WP is a metallic conductor, and has no band gap. How wide is the band gap in P (black)? It's about 0.3 eV.